The band gap is 1.1 eV for CuSbSe₂, 2.25 eV for K₆Sb₁₂O₁₈(SbS₃)₂, 0.24 eV for Bi1.5Sb0.5Te1.7Se1.3, 0.7 eV for Sr₃AlSb₃, 1.0 eV for Na₂KSb, 3.48 eV for Cd(SbO₃)₂, 1.48 eV for Pb₉Sb₂₂S₄₂, 1.6 eV for AlSb, 0.5 eV for Ca₅Al₂Sb₆ and 0.64 eV for Ca₅In₂Sb₆.